What is the band gap of HgGaInS4? It is 2.41 eV. Consider Zn4In2S7, which has a band gap of 2.79 eV.